Some typical values of the band gap are 4.2 eV for CaGa2S4, 1.16 eV for Al0.4Ga0.6Sb, 2.5 eV for MnGa2Se4, 0 eV for Ga3Zr, 2.32 eV for ZnGa6Pb5S15 and 4.46 eV for Ga4B2O9.